| Crystal | $E_g$ (eV) |
|---|---|
| Rb2HC3N3O3 | 4.96 |
| C20H6F12N2S2 | 2.91 |
| CH6BF4N3 | 6.42 |
| ZnCN2 | 4.32 |
| Li3SrMnN3 | 1.11 |
| V2GeN | 0 |
| Cs2NaVCl6 | 2.64 |
| Li0.2Na0.8AsSe2 | 1.57 |
| Na6ZnSe4 | 3.0 |
| Na8Sn2(Ge2S6)2 | 2.06 |